Laboratory data

In2Se3 (R3m) | lab-measured | unit cell a = 4.05 Å, c = 28.77 Å, 27.25 Å³ per atom
ScPt (Pm-3m) | lab-measured | unit cell a = 3.268 Å
HgS0.302Se0.698 (F-43m) | lab-measured | unit cell a = 6.024 Å
Na0.5Bi0.5TiO3 (R3c, 295 K) | lab-measured | unit cell a = 5.499 Å, c = 13.437 Å